The band gap is 3.7 eV for Pr2TeO6, 1.7 eV for dicalcium cuprate, 4.56 eV for Y4AlSiNO8 and 1.1 eV for lanthanum vanadium trioxide.